IrLaSi2 is a metallic conductor, and has no band gap.

For CeNi2Si2, the band gap is zero.

It takes 2.04 eV to lift an electron across the band gap of Cu1.97Zn0.98Ge0.09Si0.93Se4.

For silicon phosphide (SiP), Eg = 1.71 eV.

Tantalum disilicide (TaSi2) is a metal, with no band gap.

LaSi10 has a band gap of 0 eV. It is a metal.